Measured properties

[experimental] Ti6Si7Ni16 (Fm-3m, powder): unit cell = a = 11.257 Å
[experimental] NbBr4 (C2/m, 298 K): unit cell = 28.93 Å³ per atom
[experimental] Ir0.67Cr0.33O2 (P42/mnm, 90 nm): unit cell = a = 4.482 Å, c = 3.091 Å
[experimental] Fe3P (I-4, 295 K): unit cell = a = 9.102 Å, c = 4.459 Å
[experimental] C9H30Br7N3Pb2 (Cc, 296 K): unit cell = 13.40 Å³ per atom
[experimental] AgH2C5N5 (Pna21, 293 K): unit cell = a = 7.598 Å, b = 15.108 Å, c = 5.183 Å, 11.44 Å³ per atom
[experimental] NiFe2O4 (Fd-3m, powder, cubic inverse spinel): unit cell = a = 8.34 Å
[experimental] RbMgCl3 (P63/mmc): unit cell = a = 7.095 Å, c = 17.578 Å, 25.54 Å³ per atom